Pd5P2 is a metallic conductor, and has no band gap.

LaIrP is a metal (E_g = 0 eV).

Take the band gap of BaGe7P12 to be about 1.6 eV.

Iridium diphosphide is a semiconductor whose band gap is 1.1 eV.